The band gap in CsCdCl3 amounts to 4.75 eV. How wide is the band gap in Cs2AgBr2I? It's 3.53 eV.